SnZr0.58Ti0.42Se3
Forbidden gap: 0.78 eV

Ti0.77Ge0.23O2
Forbidden gap: 3.03 eV

TiBe2
Forbidden gap: 0 eV

Ti4O7
Forbidden gap: 0.25 eV

Ti5S
Forbidden gap: 0 eV

Ti3Bi
Forbidden gap: 0 eV